Ba2In2Si3O10S is characterized by a bandgap of around 4.64 eV. BaTiSe3 is a narrow-gap material. Its bandgap is 0.2 eV. BaGe3 is a metallic conductor, and has no bandgap. The valence and conduction bands of BaSi2 are separated by about 1.3 eV. Ba is a metal, with no bandgap. BaAlGe has a bandgap of 0 eV. It is a metal. What is the bandgap of BaFe1.79Se3? It is around 0.3 eV. It takes around 2.16 eV to lift an electron across the bandgap of Ba4Ga4SnSe12. Ba3N has a bandgap of 0 eV. It is a metal. Take the bandgap of BaAl2S4 to be 4.1 eV.